| composition | value [cal/mol], measured |
|---|---|
| Co (P63/mmc): Enthalpy released per mole of Co when fcc cobalt reverts to hcp on cooling through the transition near 417 °C, averaged over single-crystal runs (positive: fcc lies above hcp; smaller than on heating because the transformation introduces lattice defects) | 84 |
| InP (F-43m): Regular-solution interaction parameter Omega of the InP-InAs solid solution, with mixing enthalpy = Omega x(1-x) per mole of In(P,As) relative to InP and InAs; positive means mixing is endothermic | 400 |